Ti0.875V0.125O2 is a semiconductor. Its band gap is about 2.59 eV. The band gap of OsTi is 0 eV, as it is metallic. It takes 2.2 eV to lift an electron across the band gap of Fe2TiO5. Cs2TiBr6 is known to have a band gap of 1.8 eV. PRuTi has no band gap: it is a metal. The band gap of Ti is 0 eV, as it is metallic.